The bandgap is 6.1 eV in SrHfO₃, against 2.34 eV in GdBi₂ClO₄.